Cu2ZnSnS0.92Se3.08
Band gap: 1.19 eV

NdZnAsO
Band gap: 1.9 eV

dizinc titanate
Band gap: 3.44 eV

CsZnPrTe3
Band gap: 2.12 eV